With a bandgap of 4.7 eV, strontium yttrium tantalate is a wide-gap material.

Pentatantalum trisilicide is metallic, so its bandgap is 0 eV.

Tantalum monophosphide (TaP) has a bandgap of 0 eV. It is a metal.

The accepted value for the bandgap of K7TaAs4 is approximately 1.8 eV.

What is the bandgap of SrTa2O6 (orthorhombic)? It is 4.4 eV.

The bandgap of tantalum diselenide (TaSe2) is 0 eV, as it is metallic.

With a bandgap of about 3.55 eV, TaAgSe2O7 is a wide-gap material.

What is the bandgap of VTa3S6? It has none, as it is a metal.

For SnTa3, the bandgap is zero.

CrTa3S6 is a metal ($E_g$ = 0 eV).